Energy gap
- AgGaSe2: 1.8 eV
- Ag2GeTe3: 0.25 eV
- Rb2Ag2GeSe4: 1.83 eV
- AgAlTe2: 2.27 eV
- La5Ti2AgS5O7: 2.2 eV
- LaAgSb2: 0 eV